Band gap
- Te2Br: 0.6 eV
- TlBr: 2.68 eV
- Cs2Sn0.25Ti0.75Br6: 1.81 eV
- LuC2: 0 eV
- Ti3AlC2: 0 eV
- C6H6: 8.0 eV
- C16H24Cl4CuN2: 2.53 eV
- C8Cs: 0 eV
- ScNi2B2C: 0 eV
- UB2C: 0 eV